| compound | unit cell, experimental |
|---|---|
| KNaSiF6 (Pnma) | a = 9.325 Å, b = 5.499 Å, c = 9.789 Å, 13.94 Å³ per atom |
| H6C3SN2 (P21/c, 120 K) | 9.55 Å³ per atom |
| Cs2Sn0.95In0.05I5.95 (Fm-3m) | a = 11.629 Å |
| YbCuGe (P63mc) | a = 4.214 Å, c = 7.039 Å, 18.04 Å³ per atom |